(Al0.11Ga0.89)2O3 exhibits a bandgap of 4.88 eV. Ca2Al3Si4 is metallic, so its bandgap is 0 eV. It takes around 2.02 eV to lift an electron across the bandgap of AgAlGeSe4. ZnAl2Se4 (E_g = 3.5 eV) is a wide-gap material.